Ba3ScInO5Cu2S2
Forbidden gap: 2.41 eV

CuIn5Te8
Forbidden gap: 0.94 eV

In2O3
Forbidden gap: 2.8 eV

Zn4In2S7
Forbidden gap: 2.79 eV

In2Cu0.9AgTe4
Forbidden gap: 0.89 eV

Ba2GdInSe5
Forbidden gap: 2.24 eV

Ga0.878In0.122As0.113Sb0.887
Forbidden gap: 0.58 eV

Ba3In2Cu2S2O5
Forbidden gap: 1.77 eV

In2O3(ZnO)3
Forbidden gap: 2.6 eV

NaIn0.9Fe0.1O2
Forbidden gap: 2.8 eV